AgCrSe2 is characterized by a bandgap of about 0.5 eV.

Cr3Rh has a bandgap of 0 eV. It is a metal.

CuCrSnSe4 is a semiconductor. Its bandgap is 0.5 eV.

It takes approximately 3.4 eV to lift an electron across the bandgap of Cr2O3.

The bandgap in Ba2Cr4GeSe10 amounts to 0.64 eV.

Ag2CrO4 is a semiconductor whose bandgap is about 1.8 eV.

Consider CuCo2O4, which has a bandgap of 1.38 eV.

The valence and conduction bands of CoC2(SN)2 are separated by approximately 3.2 eV.

CoSe2 has no bandgap: it is a metal.

Mg2CoH5 (E_g = 2.0 eV) is a semiconductor.